ZnGaTe2 exhibits a band gap of about 1.2 eV.

UCoGa5 has no band gap: it is a metal.

For UNiGa, the band gap is zero.

Ga2Te3 is a semiconductor. Its band gap is approximately 1.1 eV.

The band gap in Cs2Ga2S5 amounts to 2.91 eV.

The conduction band of La3Ga5.5Nb0.5O14 lies 3.95 eV above its valence band.

PdGa5 is metallic, so its band gap is 0 eV.

What is the band gap of Mo2GaC? It has none, as it is a metal.

Fe1.4Ga0.6O3 has a 2.46 eV band gap.

The band gap of GaP0.2As0.8 is about 1.65 eV.